With a band gap of approximately 2.95 eV, Sr₂ScO₃CuSe is a semiconductor.

For Bi₂Te₂Se, Eg = 0.3 eV.

CdSe's band gap is 1.74 eV.

Pb0.97Sn0.03Se has a 0.24 eV band gap.

Sr₃Sc₂Cu₂Se₂O₅ possesses a band gap of 2.9 eV.

Tb₄O₄Se₃ has a 1.38 eV band gap.

PbSe has a band gap of approximately 0.27 eV.

Cu1.97Zn0.98Ge0.09Si0.93Se4 is characterized by a band gap of around 2.04 eV.

RbTb₂CuSe₄ is a semiconductor. Its band gap is approximately 1.62 eV.

For SrCdSnSe₄, the band gap is 1.54 eV.